SnI2(O3F)2
Forbidden gap: 4.08 eV

NpSn3
Forbidden gap: 0 eV

KInSn2S6
Forbidden gap: 2.17 eV

UPdSn
Forbidden gap: 0 eV